CoTeO₄ is a semiconductor whose bandgap is around 2.42 eV. UTeO is a metallic conductor, and has no bandgap.